Consider MgTi(NiSb)2, which has a bandgap of around 0.22 eV. It takes around 0.65 eV to lift an electron across the bandgap of Ca3AlSb3. For Gd4Sb3, the bandgap is zero. Gd2InSbO7 is known to have a bandgap of around 2.9 eV.